NaBi(WO4)2 exhibits a band gap of 3.47 eV.

How wide is the band gap in NaBi3O4Cl2? It's 3.04 eV.

NaYbSe2 is a semiconductor with a band gap of 1.9 eV.

For NaAlSi, the band gap is zero.